Laboratory data

- Sr2CuTeO6 (I4/m, polycrystal, 295 K): highest zone-centre phonon (experimental) 751 cm⁻¹
- Cs2ReF6 (P-3m1, 295 K): highest zone-centre phonon (experimental) 609 cm⁻¹
- BiTe (P-3m1, film): highest zone-centre phonon (experimental) 128 cm⁻¹
- SrCO3 (Pnma, 298 K): highest zone-centre phonon (experimental) 1550 cm⁻¹
- Bi1.09Sb0.91Se2Te (R3m): highest zone-centre phonon (experimental) 180 cm⁻¹
- Ho2O3 (Ia-3, powder): highest zone-centre phonon (experimental) 590 cm⁻¹
- Cs3Bi2Br9 (P-3m1, powder, 295 K): highest zone-centre phonon (experimental) 191 cm⁻¹
- Pb(SeCN)2 (Pnma, 295 K): highest zone-centre phonon (experimental) 2150 cm⁻¹